The band gap is 0.9 eV for CuSnCrS4, 3.42 eV for zinc aluminum sulfide, 3.47 eV for Na6ZnS4, 3.7 eV for K3GeS3(OH)(H2O), 2.0 eV for Pb7S2Br10, 1.44 eV for CuBiSCl2, 2.0 eV for Ag2MnSnS4, 1.6 eV for LaYbS3, 2.44 eV for Cs2Sn2S6 and 3.15 eV for Sr2GeGa2S6O.